Ba₂As₂Se₅ possesses a band gap of about 1.45 eV. The conduction band of FeAsS lies approximately 0.78 eV above its valence band. For SrNi₅As₃, the band gap is zero. The band gap of KSnAsS₅ is approximately 2.11 eV. GaAs0.4P0.6 possesses a band gap of 2.1 eV. The band gap of AsPd₂ is 0 eV, as it is metallic. Ca6As1.01Sb0.99N2 exhibits a band gap of 1.5 eV. The band gap of FeAs is 0 eV, as it is metallic. Na0.35K0.65AsSe2 exhibits a band gap of 2.01 eV. With a band gap of 1.0 eV, IrAs₂ is a semiconductor.